composition & method & Ce3+ absorption energy [eV] \\
\hline
BrGdO (P4/nmm) & experiment & 3.34 \\